The accepted value for the energy gap of Fe₂SiS₄ is 1.54 eV. The energy gap in FeSi₂ amounts to about 0.85 eV. With an energy gap of 2.03 eV, LaFe0.5Mo0.5O3 is a semiconductor. FeCr₂O₄ is a semiconductor. Its energy gap is around 2.5 eV. LiFeP₂O₇ is a semiconductor. Its energy gap is approximately 2.58 eV. The energy gap of FeAs is 0 eV, as it is metallic.